Measurements on V3S4 (P63/m, 170 K) yield a unit cell of a = 9.104 Å, c = 3.297 Å, 16.91 Å³ per atom.

Measurements on CuH10C4IN2 (C2/m, 293 K) yield a unit cell of 10.32 Å³ per atom.

Measurements on LaBr3 (P63/m) yield a unit cell of a = 7.971 Å, c = 4.522 Å.

By experiment, one obtains for TaS2 (P-3m1, powder) a unit cell of a = 3.366 Å, c = 5.898 Å.